ZrMn2 (P63/mmc, powder) was studied experimentally, and its unit cell equals a = 5.039 Å, c = 8.25 Å.